Table 9. Band gap of some solids
Material	E_g (eV)
erbium orthochromite (ErCrO3)	3.28
chromium tribromide	1.48
chromium(VI) oxide (CrO3)	2.0
barium chromate	2.63
HoFe0.5Cr0.5O3	1.94
thulium orthochromite	3.29